For Li0.8Zn0.2Ge1.8Ga0.2N3, E_g = 3.54 eV.

Cu2ZnSn0.3Ge0.7S4 exhibits a bandgap of 1.98 eV.

Zn3In2S6 has a 2.81 eV bandgap.

For Zn0.07Cd0.93S, E_g = 2.5 eV.

AuZn has no bandgap: it is a metal.

ZnLa2Se4 is characterized by a bandgap of about 1.86 eV.

It takes around 3.3 eV to lift an electron across the bandgap of Zn3(PS4)2.

The bandgap is 3.6 eV in ZnTm2S4, against 2.8 eV in ZnCd3O4.

The bandgap of CsZnGdTe3 is 2.12 eV.